formula, source, band gap [eV]
"Ne (Fm-3m, experimental value quoted from Haensel et al.)", measured, 21.69
"GaNb4Se8 (F-43m, cubic lacunar spinel (high-temperature phase), four-probe dc resistivity)", measured, 0.12
"CsPbBr0.9Cl2.1 (Pnma, diffuse reflectance)", measured, 2.72
"SrNbO2N (I4/mcm, spectroscopic ellipsometry)", measured, 1.81
"Sr2TiO4 (I4/mmm, film, 50 nm, ellipsometry)", measured, 3.48
"LiGaSe2 (I-42d, powder, optical band gap)", measured, 3.4
"ZnP2 (P43212, roughly, an indirect gap, at 4.2 K, by optical absorption, on a single crystal)", measured, 2.22
"SrSn0.8Al0.2O3 (Pnma, UV-Vis-NIR reflectance, 295 K)", measured, 4.0
"ErFeO3 (Pnma, nanostructure)", measured, 2.1
"Ba2Si5N8 (Pmn21, powder, orthorhombic, diffuse reflection spectroscopy)", measured, 4.43
"BaTi2O5 (C2, optical absorption edge)", measured, 3.4
"Fe2O3 (Ia-3, film, 20 nm, optical absorption)", measured, 1.8
"Sc(IO3)3 (P63, UV-vis-NIR optical absorption edge)", measured, 4.52
"ZnP2 (P41212, optical spectra)", measured, 2.21
"Ga(IO3)3 (P63, powder, optical measurement)", measured, 3.94
"PtSe2 (P-3m1, film, 2 layers, scanning tunnelling spectroscopy, 77 K)", measured, 1.1